| Compound | Band gap (eV) |
|---|---|
| La₂Mn₂Se₂O₃ | 1.38 |
| PrMnO₃ | 1.0 |
| Co₂MnSi | 0 |
| MnPS₃ | 3.0 |
| MnAs₃H₄S₆N | 2.08 |
| Zn0.88Mn0.12Te | 2.32 |
| Mn(SbO₂)₂ | 2.65 |
| Zn0.12Mn0.88Ga2Se4 | 2.65 |
| Pr0.5Sr0.5MnO3 | 0.3 |
| Mn₅SiB₂ | 0 |